Laboratory data

[lab-measured] YFe1.8Cu0.2Si2 (I4/mmm): unit cell = a = 3.92 Å, c = 9.94 Å
[lab-measured] SnH8C4Br4O2 (Pbcn, 298 K): unit cell = a = 8.77 Å, b = 11.29 Å, c = 11.17 Å, 14.6 Å³ per atom
[lab-measured] Rb2ReF6 (P-3m1, 100 K): unit cell = a = 5.99 Å
[lab-measured] C6H8N3O5 (P-1, 293 K): unit cell = 8.8 Å³ per atom
[lab-measured] Dy5Mg5Al12Fe4Si6 (P4/mmm, 296 K): unit cell = a = 11.65 Å, c = 4.07 Å, 17.3 Å³ per atom
[lab-measured] Ba6Ru3Cl2O12 (P-3m1): unit cell = a = 5.82 Å, c = 14.91 Å, 19.0 Å³ per atom
[lab-measured] H20C14SO2 (P1, 296 K): unit cell = 10.0 Å³ per atom
[lab-measured] TlYbS2 (R-3m, powder, trigonal alpha-NaFeO2 type): unit cell = a = 3.94 Å, c = 22.47 Å